The band gap of Mn is 0 eV, as it is metallic. The valence and conduction bands of MnP4 (C2/c) are separated by approximately 0.28 eV. Mn3Si has a band gap of 0 eV. It is a metal. Sr2MnGe2O7 has a band gap of 3.5 eV. MnCN2 is a wide-gap material. Its band gap is around 3.4 eV. Mn4Ta2O9 is characterized by a band gap of 3.5 eV.